Some typical values of the band gap are 1.9 eV for CaFe₂O₄ and 2.94 eV for Ca₂PbO₄.